Measured properties

Ba2YbNbCe0.018O6.04 (Fm-3m, 97% dense) | measured | static permittivity 36
PbZr0.525Ti0.475O3 (P4mm, 298 K) | measured | static permittivity 782